The band gap of AgTe4Au is 0 eV, as it is metallic.

For tantalum tetratelluride (TaTe4), the band gap is zero.

Consider CuTe2Cl, which has a band gap of 1.2 eV.

Eg(Cs2TeBr4I2) = 1.73 eV.